The band-gap energy is 4.82 eV for lanthanum oxyiodide (LaOI), 4.5 eV for CsIO2F2, 2.62 eV for Cs2SnI2Cl2, 2.35 eV for Tl4PbI6, 3.2 eV for BiOIO3 and 3.3 eV for lanthanum iodide (LaI3).